The forbidden gap is 0 eV for ThC, 0 eV for Pb₃Th, 0 eV for ThAl₃, 3.82 eV for SrLa₄Ti₄O₁₅, 3.6 eV for KTiNbO₅, 0 eV for TiH₂, 3.0 eV for TiO₂ (rutile), 2.45 eV for Rb1.56Ni0.78Ti7.22O16, 2.7 eV for CeTi₂O₆ and 0 eV for TiAs.